Os (P63/mmc, powder): Slope of the axial ratio c/a with hydrostatic pressure between 0 and 25 GPa (c/a = 1.57995 at zero pressure; positive means c/a rises), from a linear fit to the X-ray data of Takemura (2004) by measurement -> value 1.17 1e-4 1/GPa
KBe2BO3F2 (R-3c, powder, 295 K): Mean linear compression coefficient of the a axis, -(da/a0)/dP, under hydrostatic (not uniaxial) pressure from ambient to 3 GPa; positive means a shrinks. Average of the R-3c and R32 forms, which agree within error by measurement -> value 5.2 1e-4 1/GPa